compound, source, elastic constant C44 [GPa]
Fe78.9Ga21.1 (Im-3m), measured, 123
Ni2MnGa (Fm-3m), measured, 102
"Ho (P63/mmc, 295 K)", measured, 26
"Ti (P63/mmc, 300 K)", measured, 47
"SF6 (Im-3m, 221 K)", measured, 1.3